Values from experiment

formula	electron mass (experimental) [m_e]
PbS (Fm-3m, longitudinal, 4 K)	0.105
Bi2SeO2 (I4/mmm, in the basal plane)	0.13